Experimental results

Task: give the experimental result for K2NaH10IO10 (P-1).
Answer: unit cell 10.39 Å³ per atom